Reported measurements

[lab-measured] Al0.56In0.03Ga0.41N (P63mc, in the basal plane): electronic permittivity = 4.5
[lab-measured] GaN (F-43m, film): electronic permittivity = 5.3